Reported measurements

| formula | value [% Li], measured |
|---|---|
| MnTe (P63/mmc, polycrystal): Lowest nominal Li content studied (per cent of Mn), already enough to turn the antiferromagnetically ordered Mn moments of MnTe from the basal plane to almost along c, from 4 K up to about 250 K | 0.3 |